| Compound | $E_g$ (eV) |
|---|---|
| La2Ti2O7 | 3.8 |
| ErMnO3 | 1.6 |
| Ti0.96Cu0.04O2 | 3.06 |
| Li2Co(WO4)2 | 2.96 |